Laboratory data

- CrSBr (Pmmn, powder, orthorhombic FeOCl-type, for Cr, 1.8 K): ordered moment (measured) 3.09 μB